Measured properties

Experiment gives AsS (P21/c, powder, along a, 303 K) a linear thermal expansion coefficient of 33.6 10⁻⁶/K.
Experiments find that SmVO4 (I41/amd, powder, in the basal plane, 303 to 1173 K) has a linear thermal expansion coefficient of 3.52 10⁻⁶/K.
Experiment gives La3Ni2O6.95 (Cmcm, 348 to 1173 K) a linear thermal expansion coefficient of 13.2 10⁻⁶/K.
Experiment gives Na0.99Fe0.5Ni0.5O2 (R-3m, along c, 300 K) a linear thermal expansion coefficient of 17.6 10⁻⁶/K.
Experiments find that Ag (Fm-3m, 283 to 338 K) has a linear thermal expansion coefficient of 18.73 10⁻⁶/K.
Experiment gives NiO (Fm-3m, 298 K) a linear thermal expansion coefficient of 9.98 10⁻⁶/K.
Experiments find that FeSi2.33 (P4/mmm, 273 K) has a linear thermal expansion coefficient of 8.3 10⁻⁶/K.
Experiments find that Mg2Ge (Fm-3m, 300 K) has a linear thermal expansion coefficient of 14.6 10⁻⁶/K.
Experiments find that LaNb0.85As0.15O4 (C2/c, 98% dense, 323 to 509 K) has a linear thermal expansion coefficient of 12.6 10⁻⁶/K.
Experiment gives KY(WO4)2 (C2/c, powder, along c, 298 to 773 K) a linear thermal expansion coefficient of 17.8 10⁻⁶/K.
Experiments find that Sc (P63/mmc, polycrystal, 295 K) has a linear thermal expansion coefficient of 10.2 10⁻⁶/K.
Experiments find that BaCO3 (Pnma, powder, 298 to 1067 K) has a linear thermal expansion coefficient of 23.2 10⁻⁶/K.